Cs3Sb0.48Bi1.52Cl9
Band-gap energy: 2.88 eV

Lu0.5Sc0.5FeO3
Band-gap energy: 1.75 eV

ScV0.2P0.8O4
Band-gap energy: 4.18 eV

CdSc2S4
Band-gap energy: 2.3 eV